MgNi3C (Pm-3m, powder): Approximate solubility limit of boron on the carbon site, as x in MgC1-xBxNi3, for samples fired at 900 °C (further boron goes into MgNi2.5B2) | experimental | value 0.16 B atoms per formula unit